What is the bandgap of Nb3Bi? It has none, as it is a metal. Niobium(IV) telluride (NbTe2) is a metallic conductor, and has no bandgap.